The conduction band of CsBaAsS₄ lies 2.91 eV above its valence band.

For BZO (BaZrO₃), the band gap is 5.3 eV.

Ba₃Si₆O₁₂N₂ is an insulator whose band gap is 5.25 eV.

Ba₂YGaTe₅ is a semiconductor. Its band gap is 1.08 eV.

BaSr₂Sc₂Cu₂S₂O₅ is a wide-gap material with a band gap of 3.21 eV.

The band gap of Ba₃GeO is about 0.58 eV.

The band gap of CsBa₂GeS₄Cl is about 3.33 eV.

Ba₃ScInO₅Cu₂S₂ has a 2.41 eV band gap.

Ag₂BaSiSe₄ is known to have a band gap of 1.83 eV.

The accepted value for the band gap of La₂CaB₁₀O₁₉ is 8.3 eV.